Table 2. Band gap of some solids
Material	E_g (eV)
Cs2SnI0.43Cl5.57	3.32
dicalcium cuprate	1.7